How wide is the bandgap in Cu₆Ge₆O₁₈? It's 3.47 eV. The conduction band of cadmium thiogermanate lies approximately 2.52 eV above its valence band.